SrFBiS2 exhibits a band gap of about 1.07 eV. It takes 3.42 eV to lift an electron across the band gap of Cs2NaBiCl6. For Bi2OS2, the band gap is 0.99 eV. Another example is NaBiMo1.5W0.5O8, with a band gap of about 3.13 eV.